Take the energy gap of Rb2Hg3Sn2S8 to be around 2.4 eV.

With an energy gap of 1.4 eV, Cu2Sn0.5Si0.5S3 is a semiconductor.

It takes 1.0 eV to lift an electron across the energy gap of SnSe2.

SnSe is characterized by an energy gap of 0.9 eV.

Another example is Cs2Sn0.5Ti0.5Br6, with an energy gap of 1.82 eV.

For Cu2HgSnSe4, Eg = 0.17 eV.

The valence and conduction bands of Ga2Sn2S5 are separated by 2.14 eV.

The conduction band of PbSnF4 lies approximately 3.5 eV above its valence band.

The energy gap of ZnSnP14 (1.6 eV) is narrower than that of Cs2MgSn3Se8 (1.92 eV).